| Compound | Bandgap (eV) |
|---|---|
| LaS0.254Se0.746F | 2.28 |
| SnS0.4Se1.6 | 1.41 |
| VS4 | 1.0 |
| SmMo6S8 | 0 |
| TlBiP2S6 | 1.81 |
| NiS | 0.15 |